Reported measurements

- LuNi2B2C (I4/mmm, 77 K): elastic constant C11 (measured) 293.9 GPa
- Pt1.06Rh0.94 (Fm-3m): elastic constant C11 (measured) 386 GPa
- GaNi3 (Pm-3m): elastic constant C11 (measured) 191.1 GPa
- ZnAg (Pm-3m): elastic constant C11 (measured) 101.9 GPa
- Si (Fd-3m, diamond): elastic constant C11 (measured) 165 GPa
- Sb (R-3m, 295 K): elastic constant C11 (measured) 99.4 GPa
- BAs (F-43m, zinc blende): elastic constant C11 (measured) 285 GPa
- Fe81.23Ga18.6C0.17 (Im-3m): elastic constant C11 (measured) 190.3 GPa
- Si(NiO2)2 (Fd-3m, 293 K): elastic constant C11 (measured) 366 GPa
- GeO2 (P3221): elastic constant C11 (measured) 64 GPa
- Ge3Pb5O11 (P3, 298 K): elastic constant C11 (measured) 68 GPa
- Y (P63/mmc, 295 K): elastic constant C11 (measured) 77.9 GPa
- MnAs (P63/mmc): elastic constant C11 (measured) 49.8 GPa
- CuAu4 (Fm-3m): elastic constant C11 (measured) 191.3 GPa
- BaIF (P4/nmm): elastic constant C11 (measured) 55.8 GPa
- SrCO3 (Pnma): elastic constant C11 (measured) 75.4 GPa
- NbTiV (Im-3m): elastic constant C11 (measured) 164.4 GPa
- GaAsO4 (P3121, by Brillouin spectroscopy, on a single crystal): elastic constant C11 (measured) 59.3 GPa
- AlPO4 (P3121): elastic constant C11 (measured) 64 GPa
- KLiSO4 (P63, 295 K): elastic constant C11 (measured) 57 GPa
- Xe (Fm-3m, 10 K): elastic constant C11 (measured) 5.27 GPa
- MnTe (F-43m): elastic constant C11 (measured) 50 GPa
- Fe85.38Ga14.6B0.02 (Im-3m): elastic constant C11 (measured) 198.4 GPa
- Ne (Fm-3m, 24.3 K): elastic constant C11 (measured) 1.175 GPa
- HgCl (I4/mmm): elastic constant C11 (measured) 18.75 GPa
- HoVO4 (I41/amd): elastic constant C11 (measured) 246.4 GPa
- InN (P63mc, film): elastic constant C11 (measured) 225 GPa
- ZnS (P63mc): elastic constant C11 (measured) 122 GPa
- Gd (P63/mmc, 295 K): elastic constant C11 (measured) 67.25 GPa
- Pb3MgNb2O9 (Pm-3m): elastic constant C11 (measured) 156.2 GPa
- CsI (Pm-3m, at 4.2 K, on a single crystal): elastic constant C11 (measured) 27.4 GPa
- GeO2 (P3121): elastic constant C11 (measured) 68.1 GPa